For InAs0.81P0.19, the band gap is around 0.56 eV. E_g(indium monophosphide (InP)) = 1.35 eV. In₃GaAs₄ is known to have a band gap of about 0.57 eV. Take the band gap of Na0.75Cu0.25In5S8 to be approximately 1.85 eV. Ba₄In₈Sb₁₆ has a band gap of about 0.1 eV. The band gap of InAs0.4Sb0.6 is around 0.1 eV.